{"formula": "RbMnP (P4/nmm, powder, 292 K)", "source": "experimental", "unit cell": "a = 4.284 Å"}
{"formula": "GaCuSe2 (I-42d, 293 K)", "source": "experimental", "unit cell": "a = 5.619 Å, c = 11.026 Å"}